The band gap is 2.46 eV for Ba2ThS6 and 2.93 eV for Ba2TeO.